Experimental results

InNiTm (P-62m, of the Tm moments, on a polycrystal, for Tm) | measured | Néel temperature 2.5 K
LiVCuO4 (Imma, roughly, of the Cu moments, by magnetic susceptibility, on a single crystal, for Cu) | measured | Néel temperature 2.3 K
ErPtGe (Pnma, by neutron diffraction or magnetometry) | measured | Néel temperature 4.1 K
CeAlPd (P-62m) | measured | Néel temperature 2.7 K
Ce2Cu2In (P4/mbm, from the magnetic susceptibility, on a polycrystal) | measured | Néel temperature 5.5 K
GdCo2Zn20 (Fd-3m, of the Gd moments, by susceptibility, heat capacity and resistivity, on a single crystal, for Gd) | measured | Néel temperature 5.7 K
ErAuSn (F-43m, by neutron diffraction, on a polycrystal) | measured | Néel temperature 1.3 K
GdInAu (P-62m, roughly, by heat capacity, on a polycrystal) | measured | Néel temperature 13.5 K
CrSb2 (Pnnm, roughly, by magnetic susceptibility and resistivity, on a single crystal) | measured | Néel temperature 273 K
La2CuO4 (Cmce, by neutron scattering, on an annealed single crystal) | measured | Néel temperature 325 K
LiCrGe2O6 (P21/c) | measured | Néel temperature 4.8 K
DyCuSi (P63/mmc, by magnetisation measurements) | measured | Néel temperature 10 K